CeRh3C has a band gap of 0 eV. It is a metal.

For BaRh2P2, the band gap is zero.

U2RhIn8 is a metal (E_g = 0 eV).

Rh17S15 has a band gap of 0 eV. It is a metal.